Consider Ti0.99Sn0.01O2, which has a band gap of about 3.32 eV.

It takes 4.03 eV to lift an electron across the band gap of Cs2SnCl4.86Br1.14.

Another example is ZnSnO3, with a band gap of 3.5 eV.

NaSnAs has a wider band gap (0.65 eV) than Ag2SnTe3 (0.08 eV).

The valence and conduction bands of Cu2MnSnSe4 are separated by 0.88 eV.

The band gap of Cu1.85Zn0.66Cd0.44SnS4.1 (1.41 eV) is narrower than that of AgGaSnSe4 (1.7 eV).

Take the band gap of SnS1.25Se0.75 to be about 1.71 eV.

CsSnI2Br ($E_g$ = 1.4 eV) is a semiconductor.